DyCrO₃ possesses a band gap of about 3.28 eV.

GdCrO₃ possesses a band gap of around 3.21 eV.

PrCrO₃ possesses a band gap of 3.2 eV.

What is the band gap of Cr₃B₄? It has none, as it is a metal.

Ba₂Cr₄GeSe₁₀ (Eg = 0.64 eV) is a semiconductor.

Cr₂O₃ exhibits a band gap of 3.4 eV.

NiCr₂O₄ has a 1.8 eV band gap.

The band gap of FeCr₂O₄ is 2.5 eV.

Cs₂Cr₃As₃ has a band gap of 0 eV. It is a metal.

Sr₂CrNbO₆ has a 2.36 eV band gap.